Values from experiment

## SiO2 (P41212)
Measured results
unit cell: a = 4.96 Å, c = 6.92 Å, 14.2 Å³ per atom

## Ca3Fe2Si3O12 (Ia-3d, 200 K)
Measured results
unit cell: a = 12.06 Å, 11.0 Å³ per atom

## Nb2PbO6 (R3m)
Measured results
unit cell: a = 10.5 Å, c = 11.55 Å, 13.6 Å³ per atom

## InP3 (R-3m)
Measured results
unit cell: a = 7.45 Å, c = 9.88 Å, 19.8 Å³ per atom